$E_g$(Ba₂AsSbSe₅) = 1.43 eV.

Going from Ba2As2S4.8Se0.2 to Ba₃GeTeS₄, the band gap rises from 1.92 eV to 2.5 eV.

Ba₂YNbO₆ exhibits a band gap of around 3.8 eV.

For BaZrS₃, the band gap is about 1.81 eV.

BaAl₂O₄ is known to have a band gap of about 5.8 eV.